| compound | band gap [eV], measured |
|---|---|
| Cs2AgBiBr6 (Fm-3m, film, cubic double perovskite, optical absorption spectroscopy, 295 K) | 1.9 |
| ZnO2 (Pa-3, nanostructure, optical absorption) | 4.6 |
| MoSe2 (P63/mmc, few layer, 2 layers, STS dI/dV band-edge fitting) | 1.72 |
| Li2IrO3 (C2/m, optical conductivity onset) | 0.34 |